Some typical values of the gap are 3.71 eV for LiLaSiS4 and 2.26 eV for MgY6Si2S14.